Table 7. Band gap of some solids
Material	Eg (eV)
NaAl(MoO₄)₂	4.5
Mo0.8Rh0.2	0
Ag₂Mo₂O₇	2.63
Mo₂Re	0
Ba₂MgMoO₆	2.7
TlMo₆Se₈	0
TmMo₆Se₈	0
Mo₈Ga₄₁	0
LaMo₆S₈	0
Mo₃Os	0